| Crystal | Eg (eV) |
|---|---|
| SnS0.3Se0.7 | 0.91 |
| Cs₂Ga₂Se₅ | 2.08 |